Gap
- silver thioarsenite (Ag₃AsS₃): 2.0 eV
- Cu0.55Ag0.4InTe2: 0.89 eV
- K₂Ag₂SnSe₄: 1.8 eV
- Ag₂PbGeS₄: 1.68 eV